The band gap in ZnGeGaN3 amounts to approximately 3.03 eV.

CFe2Si2Y2 is metallic, so its band gap is 0 eV.

The band gap in Fe1.4Ga0.6O3 amounts to around 2.46 eV.

Going from monocalcium ferrite (CaFe2O4) to iron pyroborate (Fe2B2O5), the band gap rises from 1.9 eV to 3.6 eV.

For CaFeSeO (Pnma), the band gap is about 1.83 eV.

It takes about 2.06 eV to lift an electron across the band gap of strontium iron niobate.

It takes 2.08 eV to lift an electron across the band gap of ferrous niobate.

Iron(III) oxide (Fe2O3) is known to have a band gap of about 2.2 eV.

GaFeO3 possesses a band gap of about 2.7 eV.